With a band gap of about 2.3 eV, Nb2SnO6 is a semiconductor. For potassium calcium niobate (KCa2Nb3O10), Eg = 3.5 eV. Zinc oxide is a wide-gap material. Its band gap is about 3.35 eV. Cesium triborate is an insulator with a band gap of approximately 7.42 eV. Pr2TeO2 has a wider band gap (2.6 eV) than Sr3SiO (0.84 eV). Take the band gap of calcium tantalum oxynitride (CaTaO2N) to be 2.4 eV. The valence and conduction bands of La5Ti2CuS5O7 are separated by around 1.9 eV. Si4Al2O2N6 possesses a band gap of 6.2 eV. The accepted value for the band gap of K3WO3F3 is 4.3 eV.